What is the band gap of RhTh? It has none, as it is a metal. Rb₂TeBr₆ is a semiconductor with a band gap of 2.19 eV. For GaTe0.6Se0.4, the band gap is about 1.78 eV. PbTe0.55Se0.35S0.1 is known to have a band gap of 0.32 eV. Consider CsTe₂O₆, which has a band gap of about 1.36 eV. What is the band gap of Hg₃In₂Te₆? It is 0.72 eV.